| Material | Energy gap (eV) |
|---|---|
| CsCdTbSe₃ | 2.67 |
| CsSbS₆ | 2.25 |
| CsI | 6.2 |
| Cs2SnCl5.77Br0.23 | 4.63 |
| CsEuBr₃ | 2.9 |
| Cs₂Sb₂Sn₃S₁₀ | 2.34 |